composition	magnetic order (measured)
Sr3Ru2O7 (Ccce)	none
TbMnO3 (Pnma, orthorhombic distorted perovskite)	antiferromagnetic
NdRu4Sb12 (Im-3, of the Nd moments, at low temperature, for Nd)	ferromagnetic
Er2Be2GeO7 (P-421m, in a stripe-like pattern with k = (0, 0, 0), at 0.4 K, by neutron diffraction, on a powder)	antiferromagnetic
CeSi2Ag2 (I4/mmm, in a spin-density wave or a square wave, at low temperature)	antiferromagnetic
ErSiIr (Pnma, of the Er moments, in a sine-modulated pattern, at 1.5 K, by magnetisation and neutron diffraction, for Er)	antiferromagnetic
NiSi (Pnma, at 0.48 K, by elastic neutron scattering, on a powder)	none
K0.8Fe1.6Se2 (I4/m, sqrt5 x sqrt5 Fe-vacancy-ordered)	antiferromagnetic
CuDyIn (P-62m, by magnetic susceptibility)	antiferromagnetic
MnSe2 (Pa-3, down to 4.2 K, by magnetic susceptibility)	antiferromagnetic
CeAlPd (Pmmn, at 1.8 K, from susceptibility and magnetisation, on a polycrystal)	antiferromagnetic
TbCo3B2 (P6/mmm, of the Tb moments, with almost no ordered moment on Co, by neutron diffraction, for Tb)	ferromagnetic
Fe3P (I-4)	ferromagnetic
Pb2CoTeO6 (P21/c, at 5 K, by neutron diffraction, on a powder)	antiferromagnetic
Au2Si2Sm (I4/mmm, by magnetic measurements)	antiferromagnetic
YbSn2Pd (Cmcm, down to 2 K, by magnetic susceptibility, on a polycrystal)	none
Cu2EuSi2 (I4/mmm, though single crystals were antiferromagnetic below about 10 K, down to 0.4 K, on a polycrystal)	none
YFeO3 (Pnma, powder, orthorhombic perovskite, 300 K)	antiferromagnetic
CeB4 (P4/mbm, down to 1.8 K, by magnetic susceptibility, on a polycrystal)	none
PrAu2Si2 (I4/mmm, down to 0.4 K, by susceptibility and heat capacity, on a polycrystal)	none
PbCu(SO4)(OH)2 (P21/m, a spin spiral, by neutron diffraction, at low temperature)	antiferromagnetic
EuPd2Si2 (I4/mmm, below a valence crossover near 160 K, down to 2 K, by magnetic susceptibility, on a single crystal)	none
InNiTm (P-62m, of the Tm moments, in an incommensurate pattern, by neutron diffraction, on a polycrystal, at low temperature, for Tm)	antiferromagnetic
NaCrF3 (P-1, powder, triclinic NaCuF3 type)	antiferromagnetic